Table 4. Bandgap of some solids
Material	E_g (eV)
AuIn5Te8	0.77
EuAuAs	0
Au5Sn	0
EuAuSb	0